SiBiTe3 has a 0.25 eV band gap. Co2MnSi is a metallic conductor, and has no band gap. Cu2ZnSiS4 is a wide-gap material whose band gap is approximately 3.04 eV. ZnSiAs2's band gap is 1.7 eV.